Laboratory data

## Ti3Al (P63/mmc, polycrystal): Solubility limit of Ni in Al-rich alpha2-Ti3Al (37.1 at% Al) at 900 C, in equilibrium with gamma-TiAl and a ternary Ti-Ni-Al phase
Experimental results
value: 0.9 at% Ni